HoMnO3 and LaMg0.6667Ta0.3333O3 have band gaps of 1.35 and 4.6 eV, respectively.